Laboratory data

formula	unit cell (measured)
EuPdPb (Pnma, powder)	a = 7.524 Å, b = 4.76 Å, c = 8.268 Å
Ba6Ga2Co11O26 (P-3m1)	a = 5.652 Å, c = 18.828 Å, 11.58 Å³ per atom
KNdS2 (R-3m)	a = 4.163 Å
C7H7Cl5Ru (P-1, 173 K)	13.83 Å³ per atom
LiI (Fm-3m, 300 K)	a = 6.012 Å
CsVBr3 (P63/mmc)	a = 7.57 Å, c = 6.32 Å, 31.36 Å³ per atom
CsNdP4O12 (P21/c)	14.13 Å³ per atom
ScCuSn (P63mc, powder)	a = 4.388 Å, c = 6.83 Å
C6H4Cl5Mo2Se4 (R-3, 300 K)	a = 16.996 Å, c = 14.293 Å, 18.92 Å³ per atom
BaLu6Ge7O24 (P21/m, 298 K)	13.76 Å³ per atom
Rb2SeO4 (Pnma)	a = 8.01 Å, b = 6.18 Å, c = 10.85 Å, 19.18 Å³ per atom
Ba0.513Eu0.499Ti1.01O2.93 (Pm-3m)	a = 3.95 Å
YCo4.5Fe0.5 (P6/mmm)	a = 4.94 Å, c = 3.99 Å
NaCuSe (P4/nmm)	a = 4.1 Å, c = 6.82 Å, 19.11 Å³ per atom
H2O (Cmc21)	a = 4.502 Å, b = 7.798 Å, c = 7.328 Å, 10.72 Å³ per atom
BaSmCuS3 (Cmcm, powder)	a = 4.073 Å
Ge0.92Fe0.08Te (R3m, film, 295 K)	c = 10.541 Å
Sr3CuPtO6 (C2/c)	13.75 Å³ per atom
CsC4O3N2H4I (P-1, 293 K)	15.54 Å³ per atom
K2TiSi6O15 (P21, 293 K)	13.58 Å³ per atom
Y0.99Sc0.01PO4 (I41/amd, 295 K)	a = 6.879 Å, c = 6.017 Å
CdCu2GeTe4 (I-42m)	a = 6.13 Å
Ag2HgO2 (P43212)	a = 6.174 Å, c = 8.422 Å, 16.05 Å³ per atom
NdGaO3 (Pnma, 295 K)	a = 5.498 Å
Ti0.5Sn0.5O2 (P42/mnm)	a = 4.666 Å, c = 3.073 Å
LiSmGe2 (Pnma, 200 K)	a = 7.764 Å, b = 3.901 Å, c = 10.524 Å, 19.92 Å³ per atom
ZrCo2 (Fd-3m)	a = 6.95 Å
C12H16MnN2O8 (P-1, 273 K)	9.29 Å³ per atom
K2Cd2O3 (P21/c)	18.24 Å³ per atom
RbBrF6 (R-3, K[AsF6] type, 100 K)	a = 7.576 Å, c = 7.568 Å
Nd3SnN (Pm-3m, powder)	a = 4.947 Å
In0.97Cd0.03 (I4/mmm)	c = 4.884 Å